NaInS0.5Se1.5
Energy gap: 2.48 eV

TmIn3
Energy gap: 0 eV

Ba4In8Sb16
Energy gap: 0.1 eV

Ga0.6In1.4Se3
Energy gap: 2.09 eV

CsInTe2
Energy gap: 2.16 eV

Co3In2S2
Energy gap: 0 eV

InBO3
Energy gap: 5.3 eV

Zn2In2S5
Energy gap: 2.62 eV

In4Se3
Energy gap: 0.65 eV

InGaZn9O12
Energy gap: 3.02 eV